LiMgP0.83V0.17O4 possesses a forbidden gap of 3.9 eV.

Mg₃Sb₂ possesses a forbidden gap of 0.82 eV.